Measured properties

- Cd0.85Mn0.15Te (F-43m): temperature coefficient of the band gap: value (lab-measured) -5.33 1e-4 eV/K